Cobalt triantimonide (CoSb3) is known to have a bandgap of approximately 0.23 eV.

What is the bandgap of CoGa3? It has none, as it is a metal.

UCoGa has no bandgap: it is a metal.

What is the bandgap of EuCo2Si2? It has none, as it is a metal.